The conduction band of CoC2(SN)2 lies around 3.2 eV above its valence band. What is the energy gap of LaNiBN? It has none, as it is a metal.